Table 3. Energy gap of some solids
Material	E_g (eV)
Bi2Ga4O9	2.75
GaFeO3	2.7